Reported measurements

According to lab measurements, CoPt (P4/mmm) has a magnetic anisotropy constant of 4.9 MJ/m³.